What is the forbidden gap of Mg₂Cu? It has none, as it is a metal.

Mg₂GeSe₄ has a 2.02 eV forbidden gap.

Take the forbidden gap of Cd0.45Mg0.55Se to be approximately 2.82 eV.

The forbidden gap of MgSiAs₂ is 1.83 eV.

Sr₂MgWO₆ is known to have a forbidden gap of about 3.6 eV.

For CsMgCl₃, E_g = 8.5 eV.